| Compound | E_g (eV) |
|---|---|
| LiBa2InS4 | 3.05 |
| Ba2In2Si3O10S | 4.64 |
| TlTaS3 | 0.78 |
| CuGa3S5 | 2.4 |
| gadolinium fluorosulfide | 2.53 |
| Nb2SC | 0 |